Antimony(III) iodide and sodium iodide have bandgaps of 2.3 and 5.9 eV, respectively. The bandgap of Ag₃SI (β) is around 1.11 eV. Iron iodate exhibits a bandgap of about 2.1 eV. SnI₂(O₃F)₂ is characterized by a bandgap of 4.08 eV. The bandgap is 3.5 eV in cadmium diiodide, against 1.3 eV in iodine (I). Sn₂SbS₂I₃ is a semiconductor. Its bandgap is about 1.5 eV. Rubidium hexaiodoplatinate (Rb₂PtI₆) has a 1.33 eV bandgap. AuTeI's bandgap is 0.9 eV.